CuGaSe0.75Te1.25
Band gap: 1.44 eV

Li2GeTeO6
Band gap: 4.65 eV